The band gap of Na2Ba6Si46 is 0 eV, as it is metallic. What is the band gap of triiron silicide (Fe3Si)? It has none, as it is a metal. For dicopper selenide (Cu2Se), Eg = 1.2 eV. Consider BaBiSe3, which has a band gap of about 0.9 eV. What is the band gap of AgGaGe2Se6? It is 2.15 eV. The conduction band of Cu2.06Zn1.02Ge0.57Si0.41Se4 lies 1.54 eV above its valence band.